| Compound | $E_g$ (eV) |
|---|---|
| U₃Ni₃Sb₄ | 0.27 |
| LaNiSi | 0 |
| Ni₃Bi₂S₂ | 0 |
| UNi₂Si₂ | 0 |
| LiNiO₂ | 0.4 |
| CeNi₂Sn₂ | 0 |
| LaNi₂AsN | 0 |
| Cu₂NiSnSe₄ | 1.1 |
| Ni₃Sn₂S₂ | 0 |
| NpNiSi₂ | 0 |